HoFe0.5Cr0.5O3
Energy gap: 1.94 eV

CsIn0.33W1.67O6
Energy gap: 3.5 eV

LuFe2O4
Energy gap: 0.5 eV

TeO3
Energy gap: 3.25 eV

LaMnPO
Energy gap: 1.0 eV

NiCr2O4
Energy gap: 1.8 eV

Gd2Ti2S2O5
Energy gap: 1.88 eV

CaIrO3
Energy gap: 0.34 eV

V2O5
Energy gap: 2.24 eV

Nd2O3
Energy gap: 4.6 eV